Another example is Sr2ScO3CuS, with a band gap of 3.17 eV. It takes about 1.17 eV to lift an electron across the band gap of Tl2Sn2S5. Tetraarsenic tetrasulfide (As4S4) is a semiconductor whose band gap is around 2.5 eV. Eg(NaSnAsS4) = 2.17 eV. Al2Ag2Bi2S3Cl8 has a band gap of 2.2 eV. The accepted value for the band gap of EuCdGeS4 is about 2.5 eV. The valence and conduction bands of Tl2Sn(AsS3)2 are separated by around 1.68 eV. RbHfCuS3 possesses a band gap of about 1.7 eV. Pb4SCl6's band gap is 2.5 eV. With a band gap of around 1.29 eV, RuS1.92 is a semiconductor.